SrB4O7 is an insulator. Its forbidden gap is 10.33 eV. With a forbidden gap of about 1.9 eV, FeOCl is a semiconductor. It takes 2.09 eV to lift an electron across the forbidden gap of Ba3Sc0.5In1.5O5Cu2S2. For GeFe2O4, $E_g$ = 2.3 eV. Bi5O7I possesses a forbidden gap of 2.59 eV. Another example is SmNbO4, with a forbidden gap of 4.95 eV.